## Cu3Mo2O9 (Pnma, by heat capacity and magnetometry, on a single crystal)
Experimental results
Néel temperature: 7.9 K

## Mn3ZnN (Pm-3m)
Experimental results
Néel temperature: 183 K

## Ba5Cr5O14 (P-3m1, though a fit to neutron diffraction gives 263 K, by magnetic susceptibility, on a polycrystal)
Experimental results
Néel temperature: 250 K

## EuSi2 (I41/amd, give or take 2, by magnetic susceptibility, on an epitaxial film)
Experimental results
Néel temperature: 41 K